Another example is SrCdGeSe₄, with a bandgap of approximately 1.9 eV. LaPt₄Ge₁₂ has no bandgap: it is a metal. CeRhGe₃ is a metal (Eg = 0 eV). KEuGeS₄'s bandgap is 1.71 eV. Li₂BaGeSe₄ and Na₂GeSe₃ have bandgaps of 2.4 and 2.6 eV, respectively. V₂GeN has no bandgap: it is a metal. The valence and conduction bands of Tl₂Ge₂Se₅ are separated by 2.0 eV. It takes 0.59 eV to lift an electron across the bandgap of Ge0.914Sn0.086. The valence and conduction bands of AGGS (AgGaGeS₄) are separated by approximately 2.8 eV.